Sodium bismuthate(V) (NaBiO3) (E_g = 2.6 eV) is a semiconductor. The band gap of Ce4Se3O4 is 1.69 eV. The valence and conduction bands of holmia (Ho2O3) are separated by around 5.3 eV. With a band gap of 3.52 eV, strontium orthotitanate is a wide-gap material.